Some typical values of the band gap are 1.44 eV for K2Fe4O7, 6.2 eV for potassium trifluoronickelate (KNiF3), 2.3 eV for KInSnS4 and 3.4 eV for K2ZnSe2.